| Crystal | $E_g$ (eV) |
|---|---|
| Cu3LiSn2O6 | 2.2 |
| Sr2SnO4 | 4.6 |
| Sn2SbS2I3 | 1.5 |
| SnZr0.58Ti0.42Se3 | 0.78 |
| Ba2SnS3F2 | 3.21 |
| SbSn | 0 |